Take the band gap of LaGaS2O to be approximately 3.0 eV.

Ba3Fe2O5Cu2S2 is a semiconductor whose band gap is 1.03 eV.

The valence and conduction bands of Sr2ZnSn2OS6 are separated by 3.52 eV.

The conduction band of Li2CdSiS4 lies 3.76 eV above its valence band.